Experimental results

Task: give the experimental result for Ce3MnBi5 (P63/mcm, 193 K).
Answer: unit cell a = 9.623 Å, c = 6.442 Å, 28.70 Å³ per atom

Task: give the experimental result for Mn0.2Fe1.8AlB2 (Cmmm).
Answer: unit cell a = 2.928 Å, b = 11.027 Å, c = 2.877 Å

Task: give the experimental result for NaMnSi2O6 (C2/c).
Answer: unit cell 10.60 Å³ per atom

Q: What unit cell has been measured for YCrO3 (Pnma, ceramic, orthorhombic distorted perovskite, Pnma setting, 300 K)?
A: a = 5.512 Å, b = 7.535 Å, c = 5.246 Å.

Q: What unit cell has been measured for Ni0.78Au0.22 (Fm-3m, nanostructure)?
A: a = 3.67 Å.

Task: give the experimental result for ZrN0.92 (Fm-3m).
Answer: unit cell a = 4.575 Å

Task: give the experimental result for Ho2Cr2C3 (C2/m, powder, 1.6 K).
Answer: unit cell a = 10.483 Å, b = 3.354 Å, c = 5.541 Å

Task: give the experimental result for U2Ti3Si4 (P21/c).
Answer: unit cell 17.27 Å³ per atom

Q: What unit cell has been measured for Sb2Os (Pnnm)?
A: a = 5.912 Å, b = 6.653 Å, c = 3.196 Å, 20.95 Å³ per atom.

Task: give the experimental result for Cd0.4Zn0.6S (P63mc).
Answer: unit cell a = 3.91 Å, c = 6.41 Å

Q: What unit cell has been measured for Ag6GeSO8 (I41/amd)?
A: a = 7.149 Å, c = 18.063 Å, 14.42 Å³ per atom.

Task: give the experimental result for CuBiSO (P4/nmm, powder, 293 K).
Answer: unit cell a = 3.869 Å, c = 8.561 Å

Q: What unit cell has been measured for Ba3NiRu2O9 (P63/mmc, 6-layer polytype, powder, 5 K)?
A: a = 5.726 Å, c = 14.06 Å.

Task: give the experimental result for LuS (Fm-3m).
Answer: unit cell a = 5.32 Å, 18.82 Å³ per atom

Task: give the experimental result for Sc2InNi2 (P4/mbm, powder).
Answer: unit cell a = 7.168 Å, c = 3.332 Å

Task: give the experimental result for NdGdAl2O6 (Pnma, 295 K).
Answer: unit cell a = 5.292 Å